Band-gap energy
- SrSn0.8Al0.2O3: 4.0 eV
- Ca₃Ir₄Sn₁₃: 0 eV